It takes 1.88 eV to lift an electron across the band gap of BaZnSnSe4. The band gap of ZFO (1.9 eV) is narrower than that of zinc iodate (3.9 eV). Ru2UZn20 has no band gap: it is a metal. EuZn2Sb2 is a narrow-gap material whose band gap is around 0.45 eV. Zn3Pb3TeV2O14 has a 3.68 eV band gap.